Band gap
- Gd₂SnSe₅: 1.7 eV
- Cs2SnBr4.25Cl1.75: 3.33 eV
- stannous bromide (SnBr₂): 3.4 eV
- Ce₃Sn₇: 0 eV
- AgInSnSe₄: 0.94 eV
- Cs2Sn0.5Ti0.5Br6: 1.82 eV
- Ce₃Sn: 0 eV
- stannous selenide (SnSe): 0.9 eV
- stannic selenide: 1.0 eV
- BaZr0.8Sn0.2O3: 4.5 eV